$E_g$(SiSbTe3) = 0.6 eV. NdOs4Sb12 is a metal, with no gap.